composition	bulk modulus (measured) [GPa]
InNbO4 (P2/c, powder)	179
BaTe (Fm-3m)	29.4
BaMg(CO3)2 (R-3c)	66.2
Os (P63/mmc, powder)	399
PbCl2 (Pnma, powder)	34
CoCu2SnS2Se2 (I-42m, 97% dense, 295 K)	61.3
AlN (P63mc)	211
ThN (Fm-3m)	175
NaCl (Fm-3m, 4.2 K)	26.6
FeHO2 (Pmn21, powder)	142.8
TmZn (Pm-3m, 300 K)	70.7
RuBr3 (R-3, powder, alpha, rhombohedral honeycomb layered, 300 K)	19.8
Gd (P63/mmc)	38
Fe3S0.5P0.5 (I-4, tetragonal Fe3P-type (schreibersite structure), 300 K)	158
Cr3C2 (Pnma, polycrystal)	319
Mn(HO)2 (P-3m1, powder)	41